Ba0.75Sr1.25ZnWO6 is a wide-gap material with a band gap of 3.58 eV. KTa0.5Nb0.5O3 has a 3.6 eV band gap. The accepted value for the band gap of samarium oxide chloride is about 4.74 eV. Another example is lanthanum dititanate (La2Ti2O7), with a band gap of 3.8 eV. Rb1.56Ni0.78Ti7.22O16 (E_g = 2.45 eV) is a semiconductor. How wide is the band gap in ScCuCa0.03O2? It's 3.9 eV. Iron(III) niobate (FeNbO4) exhibits a band gap of around 2.05 eV. The band gap of terbium(III) oxide is around 3.8 eV. Yttrium oxide's band gap is about 5.6 eV. For Ca2NiOsO6, the band gap is 0.33 eV.